Laboratory data

compound & method & formation enthalpy [kJ/mol] \\
\hline
AgCNO (P21/m) & experiment & -95 \\
VF3 (R-3c) & experiment & -1260 \\
La4Sb3 (I-43d, 300 K) & experiment & -832 \\
TaMn2 (P63/mmc, C14 Laves, MgZn2-type) & experiment & -44 \\